Experimental results

## KCN (Pmmn, powder, 5 K)
Lab-measured results
unit cell: a = 4.192 Å

## CoC5O2N7H5 (P21/c, 293 K)
Lab-measured results
unit cell: 10.47 Å³ per atom

## In0.9Ni0.1TaO3.95 (P2/c)
Lab-measured results
unit cell: b = 5.771 Å

## Cd2Re2O7 (I4122, phase III, tetragonal distorted pyrochlore)
Lab-measured results
unit cell: a = 7.239 Å, c = 10.242 Å

## Sb2S3 (Pnma, powder)
Lab-measured results
unit cell: a = 11.334 Å

## CaCO3 (R-3c)
Lab-measured results
unit cell: a = 4.99 Å, c = 17.069 Å, 12.27 Å³ per atom

## Na2B10H10C2N2O17 (C2/c, 293 K)
Lab-measured results
unit cell: 8.81 Å³ per atom

## K2In2As3 (P21/c)
Lab-measured results
unit cell: 28.87 Å³ per atom

## LiH4C3O2 (P-1, 120 K)
Lab-measured results
unit cell: 9.01 Å³ per atom

## CaH12CO9 (C2/c, 223 K)
Lab-measured results
unit cell: 8.22 Å³ per atom

## WN2O2F4 (P-1, 133 K)
Lab-measured results
unit cell: 16.60 Å³ per atom

## C13H7N (P-1, 293 K)
Lab-measured results
unit cell: 10.30 Å³ per atom

## MnSiO3 (P-1)
Lab-measured results
unit cell: 11.60 Å³ per atom

## ZrP2C4N2Cl2O6 (P21/c, 298 K)
Lab-measured results
unit cell: 21.38 Å³ per atom

## Ru0.962Co0.038Ge (P213, doped, B20 cubic, 293 K)
Lab-measured results
unit cell: a = 4.833 Å

## Ti1Al2.952Fe0.048 (I4/mmm)
Lab-measured results
unit cell: a = 3.847 Å, c = 8.602 Å

## DyNbO4 (C2/c)
Lab-measured results
unit cell: b = 11 Å

## LaNi2(P0.50Ge0.50)2 (I4/mmm, ThCr2Si2-type body-centred tetragonal, 300 K)
Lab-measured results
unit cell: a = 4.081 Å, c = 9.742 Å

## HoTe3 (Cmcm)
Lab-measured results
unit cell: a = 4.299 Å, b = 25.393 Å, c = 4.302 Å

## Rb4CdCl6 (R-3c)
Lab-measured results
unit cell: a = 12.442 Å, c = 15.564 Å, 31.61 Å³ per atom

## Ni0.5Mn0.5Al (Pm-3m)
Lab-measured results
unit cell: a = 2.927 Å

## Cu0.2Zn0.8Cr2Se4 (Fd-3m, 295 K)
Lab-measured results
unit cell: a = 10.466 Å

## Co2B4Mo (Immm)
Lab-measured results
unit cell: a = 3.018 Å, b = 3.079 Å, c = 12.57 Å, 8.34 Å³ per atom

## CaAl2Si6H10O21 (P21)
Lab-measured results
unit cell: 11.36 Å³ per atom

## CsTe2O6 (R-3m, 298 K)
Lab-measured results
unit cell: a = 7.279 Å, c = 18.3 Å, 15.55 Å³ per atom

## Zn4B6SO12 (I-43m, 180 K)
Lab-measured results
unit cell: a = 7.635 Å, 9.68 Å³ per atom

## Y4CdNi (F-43m, powder)
Lab-measured results
unit cell: a = 13.56 Å

## MgB1.7C0.3 (P6/mmm)
Lab-measured results
unit cell: a = 3.032 Å, c = 3.521 Å

## CeVO3 (Pm-3m)
Lab-measured results
unit cell: a = 3.9 Å, 11.86 Å³ per atom

## H4C6SeCl3F (C2/c, 100 K)
Lab-measured results
unit cell: 14.59 Å³ per atom

## CaC6O10N14H16 (P-1, 116 K)
Lab-measured results
unit cell: 10.54 Å³ per atom

## ErCrO3 (Pnma, powder, 295 K)
Lab-measured results
unit cell: a = 5.521 Å, b = 7.526 Å, c = 5.229 Å